Some typical values of the gap are 0 eV for URhIn₅, 0.55 eV for In0.14Ga0.86Sb, 2.8 eV for NaIn0.9Fe0.1O2 and 8.2 eV for InF₃.